The forbidden gap is 4.0 eV for tantala (Ta2O5), 2.85 eV for Ag2Mo3Te3O16, 4.96 eV for Mg3Pb3TeP2O14, 4.05 eV for Mg(SbO3)2, 4.93 eV for holmium niobate and 3.4 eV for NdHfO2N.